Take the energy gap of CoCl₂ to be 3.35 eV.

The energy gap of PuCoGa₅ is 0 eV, as it is metallic.

CoGa₂O₄ is a wide-gap material. Its energy gap is 3.55 eV.

For UCoAl, the energy gap is zero.

CoBi₃ is a metallic conductor, and has no energy gap.

The energy gap of LuCo₃B₂ is 0 eV, as it is metallic.